Table 3. Band gap of some solids
Material	Eg (eV)
YP	1.0
Zn3(PS4)2	3.3
KAgPSe3	2.39
LaIrP	0
NaB3P2S10	3.42
P (black)	0.3
SrP2	1.3
InAs0.81P0.19	0.56
Cu6PS5Cl	2.22
KEuPSe4	1.88